Measured properties

Mn3P3PbO12 (Imma, 296 K) by measurement -> unit cell a = 10.233 Å, b = 13.939 Å, c = 6.657 Å, 12.49 Å³ per atom
LiTaO3 (R3c, powder) by measurement -> unit cell a = 5.153 Å, c = 13.767 Å
Li2V6O13 (C2/m, 293 K) by measurement -> unit cell 11.09 Å³ per atom
H2C2O (P-1, 296 K) by measurement -> unit cell 9.52 Å³ per atom
C36H30O6 (P-1, 100 K) by measurement -> unit cell a = 5.029 Å, b = 7.477 Å, c = 19.701 Å
InBrO (Pmmn) by measurement -> unit cell c = 8.649 Å
CuC5N4H10Cl2 (P-1, 293 K) by measurement -> unit cell 11.46 Å³ per atom
C28H10F8S4 (P21/c, 153 K) by measurement -> unit cell b = 5.043 Å
SiAg4O4 (P42/n) by measurement -> unit cell a = 7.317 Å, c = 4.96 Å, 14.75 Å³ per atom
H2C2N2Cl (P21/c, 293 K) by measurement -> unit cell 11.97 Å³ per atom
TlCu2Se2 (I4/mmm) by measurement -> unit cell c = 14.01 Å
C6H13O5F (P21, 150 K) by measurement -> unit cell 7.88 Å³ per atom